CsHgBr3 is a semiconductor. Its energy gap is 3.0 eV. The energy gap is 3.59 eV in Cs2SnCl2.97Br3.03, against 1.63 eV in CsAgSe4. The accepted value for the energy gap of CsSnBrCl2 is approximately 2.42 eV. CsInSe2 is a semiconductor whose energy gap is 2.81 eV. The accepted value for the energy gap of CsVO3 is about 3.1 eV. Cs2MgGe3Se8 has a 2.04 eV energy gap. The conduction band of Cs3Bi0.8Sb1.2Br9 lies 2.45 eV above its valence band. CsNdTa2O7 is a wide-gap material. Its energy gap is about 4.4 eV. What is the energy gap of CsCuZrS3? It is about 1.42 eV.